Some typical values of the energy gap are 1.96 eV for Pb₂Pd(SeO₃)₂Cl₂, 2.5 eV for manganese gallium selenide (MnGa₂Se₄), 1.49 eV for Ba₂CoO₂Ag₂Se₂, 0 eV for Mo₆Se₈, 1.1 eV for InSbSe₃ and 2.28 eV for LaS0.254Se0.746F.